SmMo6Se8 has a gap of 0 eV. It is a metal.

Another example is Ba2MgMoO6, with a gap of approximately 2.7 eV.

Going from Mn4Si7 to Cu2MnSnSe4, the gap rises from 0.6 eV to 0.88 eV.

How wide is the gap in BaMn2Sb2? It's approximately 0.41 eV.

MnAs is a metal ($E_g$ = 0 eV).